potassium triniobate (KNb3O8)
Band-gap energy: 3.7 eV

ytterbium orthoniobate (YbNbO4)
Band-gap energy: 4.9 eV

Nb2SC
Band-gap energy: 0 eV

SbNbO4
Band-gap energy: 3.1 eV

niobium(IV) oxide
Band-gap energy: 0.88 eV

chromium niobate (CrNbO4)
Band-gap energy: 2.39 eV